Li₆PS₅I has a bandgap of about 3.91 eV.

LuNi₄P₂ is a metallic conductor, and has no bandgap.